composition, source, ordered moment [μB]
"Ba0.76K0.24Fe2As2 (Fmmm, for Fe, 1.7 K)", experimental, 0.572
"MnSbPt (F-43m, the spin part alone, by x-ray magnetic circular dichroism, for Mn)", experimental, 4.02
"MnTe (P63/mmc, hexagonal NiAs type, for Mn)", experimental, 4.8
"TiNiO3 (R-3, powder, for Ni)", experimental, 2.25
"Nd2CuO4 (I4/mmm, powder, for Cu, 80 K)", experimental, 0.46
"PuFe2 (Fd-3m, for Fe)", experimental, 1.73
"EuO0.96 (Fm-3m, film, 2.1 nm, for Eu, 5 K)", experimental, 6.41
"LaVO3 (Pnma, roughly, by neutron scattering, for V)", experimental, 1.3